CuAlBr4 is a wide-gap material with a band gap of 4.39 eV. CaAlSiN3 possesses a band gap of around 4.91 eV.